The conduction band of Cu2GeS0.6Se2.4 lies 1.07 eV above its valence band. Copper tantalum selenide ($E_g$ = 2.35 eV) is a semiconductor. The valence and conduction bands of CsHgYSe3 are separated by 2.54 eV. The valence and conduction bands of Tl2In2SeS3 are separated by about 2.19 eV. With a band gap of around 1.26 eV, La3LuSe6 is a semiconductor. It takes 0.65 eV to lift an electron across the band gap of tetraindium triselenide (In4Se3). For Nb2PdSe5, the band gap is zero. MgGa2Se4 (I-4) has a band gap of around 2.96 eV. Consider GaS0.37Se0.63, which has a band gap of 2.24 eV. The valence and conduction bands of Zn0.92Cd0.08Se are separated by about 2.61 eV.